Ho4CdNi (F-43m, powder) was studied experimentally, and its unit cell equals a = 13.4 Å.
As measured, SmRu2 (Fd-3m) is found to have a unit cell of a = 7.58 Å, 18.1 Å³ per atom.
LaI3O9 (Cc) was studied experimentally, and its unit cell equals 15.5 Å³ per atom.
FeSe (P63/mmc, nanostructure) was studied experimentally, and its unit cell equals a = 3.65 Å, c = 5.9 Å.
As measured, P3N5 (Imm2) is found to have a unit cell of a = 2.61 Å, b = 12.87 Å, c = 4.4 Å, 9.3 Å³ per atom.
BaLiH3 (Pm-3m, powder, 298 K) was studied experimentally, and its unit cell equals a = 4.03 Å.
As measured, CaSeO4 (I41/a, powder) is found to have a unit cell of a = 5.05 Å, c = 11.66 Å.
As measured, CsAgC2 (P42/mmc) is found to have a unit cell of a = 5.25 Å.
La1.45Y0.55Ni6.48Mn0.34Al0.19 (P63/mmc, hexagonal Ce2Ni7-type) was studied experimentally, and its unit cell equals a = 5.06 Å, c = 24.55 Å.
ZnP4H16N2O16 (P-1, 301 K) was studied experimentally, and its unit cell equals 9.6 Å³ per atom.
(NH4)2Sr(SO4)2 (R-3m, powder, 298 K) was studied experimentally, and its unit cell equals a = 5.53 Å, c = 21.96 Å.
As measured, TlBiP2Se6 (P21/c, 298 K) is found to have a unit cell of a = 12.25 Å, b = 7.55 Å, c = 22.83 Å.
Ba3YB3O9 (P63cm) was studied experimentally, and its unit cell equals a = 9.42 Å, c = 17.54 Å, 14.0 Å³ per atom.
As measured, Al9Co2 (P21/c) is found to have a unit cell of a = 6.21 Å.
Sr2B5ClO9 (Pnn2) was studied experimentally, and its unit cell equals a = 11.3 Å, b = 11.41 Å, c = 6.49 Å, 12.3 Å³ per atom.
As measured, CuRh2O4 (I41/amd, 295 K) is found to have a unit cell of a = 6.18 Å, c = 7.9 Å, 10.8 Å³ per atom.